For CaIrO₃, Eg = 0.34 eV.

The bandgap of CaSiN₂ (orthorhombic) is around 4.16 eV.

Ca6As1.01Sb0.99N2 exhibits a bandgap of 1.5 eV.

CaRh₂ has a bandgap of 0 eV. It is a metal.

What is the bandgap of Ca₂Sb₂O₇? It is around 4.02 eV.

For CaSnO₃, the bandgap is 4.4 eV.

For CaPd₂As₂, the bandgap is zero.

How wide is the bandgap in Ca6Sb0.94Bi1.06N2? It's 1.1 eV.

Ca is metallic, so its bandgap is 0 eV.

The valence and conduction bands of CaSnN₂ are separated by about 2.3 eV.